Experimental results

Experiments find that HfS2 (P-3m1) has a unit cell of c = 5.85 Å. Experiments find that Sr2NaReO6 (P21/c) has a unit cell of a = 5.674 Å, b = 5.799 Å. Experiments find that CsAlBr4 (Pnma, 293 K) has a unit cell of a = 12.214 Å, b = 7.53 Å, c = 9.929 Å, 38.05 Å³ per atom. Experiments find that Ta2O5 (C2/c, powder) has a unit cell of a = 12.785 Å, b = 4.854 Å, c = 5.528 Å. Experiments find that Lu0.1Sc0.9MnSi (Pnma, 295 K) has a unit cell of a = 6.62 Å, b = 3.801 Å, c = 7.643 Å. Experiments find that NaZrCuSe3 (Pnma) has a unit cell of a = 13.392 Å, b = 3.833 Å, c = 10.25 Å. Experiment gives Ba2CoO4 (P21/c, monoclinic, P21/n setting, 5 K) a unit cell of a = 5.884 Å, b = 7.54 Å, c = 10.343 Å. Experiments find that Li3PO4 (Pmn21, powder) has a unit cell of a = 6.13 Å, c = 4.87 Å.